BaFe2S3
Band gap: 0.16 eV

Ba0.75Sr1.25ZnWO6
Band gap: 3.58 eV

BaNi2P2
Band gap: 0 eV

Ba5In4Te4S7
Band gap: 2.13 eV

BaGa2SiS6
Band gap: 3.75 eV

BaZn(TeO3)Cl2
Band gap: 4.48 eV

BaLa2ZnO5
Band gap: 4.7 eV

Ba2As2S5
Band gap: 2.02 eV

BaGe3
Band gap: 0 eV

BaNbO(IO3)5
Band gap: 3.64 eV